Some typical values of the band gap are 2.1 eV for ZrS₃, 0.07 eV for ZrTe₅, 0 eV for Zr₅Re₂₄, 5.8 eV for ZrO₂, 6.5 eV for ZrSiO₄, 1.65 eV for Zr0.8Ti0.2S3, 1.88 eV for BaHf0.331Zr0.669S3, 0 eV for CuZr₂, 0 eV for ZrAl₃ and 5.3 eV for BaZrO₃.